GdBrH2 exhibits a bandgap of around 2.66 eV.

Ni(HO)2 has a bandgap of approximately 3.5 eV.

For C8H22N2OBi2I8, the bandgap is approximately 1.91 eV.

What is the bandgap of SiHO0.14? It is approximately 2.47 eV.